CsNbWO6 is a wide-gap material whose forbidden gap is approximately 3.5 eV. Nb0.875Ti0.125 is metallic, so its forbidden gap is 0 eV. The accepted value for the forbidden gap of Nb3Cl8 is 1.12 eV. What is the forbidden gap of Pb3MgNb2O9? It is about 3.41 eV. Sr2GaNbO6 is a wide-gap material whose forbidden gap is about 3.8 eV. For Nb3Sn, the forbidden gap is zero.